Values from experiment

## Fe3H28S4O30 (P-1)
Experimental results
unit cell: 9.45 Å³ per atom

## LaCu0.5Ni0.5O2.89 (R-3c, 295 K)
Experimental results
unit cell: a = 5.473 Å, c = 13.217 Å

## CsAu3Se2 (P-3m1)
Experimental results
unit cell: a = 6.281 Å, c = 5.205 Å, 29.64 Å³ per atom

## Sr2NbCrO6 (Fm-3m)
Experimental results
unit cell: a = 7.89 Å

## Cs2Se3 (Cmc21)
Experimental results
unit cell: a = 8.015 Å, b = 11.406 Å, c = 8.282 Å, 37.86 Å³ per atom

## SrMoO4 (I41/a, powder)
Experimental results
unit cell: a = 5.383 Å

## ZrNiSn (F-43m)
Experimental results
unit cell: a = 6.113 Å, 19.04 Å³ per atom

## SnPO3F (P21/c)
Experimental results
unit cell: a = 4.621 Å, b = 12.644 Å, c = 6.194 Å

## Ga2FeSe4 (F-43m)
Experimental results
unit cell: a = 5.498 Å

## Ca2MgWO6 (P21/c, powder)
Experimental results
unit cell: a = 5.413 Å, b = 5.54 Å

## La3CoGaSe7 (P63, powder)
Experimental results
unit cell: a = 10.51 Å, c = 6.371 Å

## FeSbO4 (P42/mnm, powder, trirutile-type tetragonal)
Experimental results
unit cell: a = 4.634 Å, c = 9.219 Å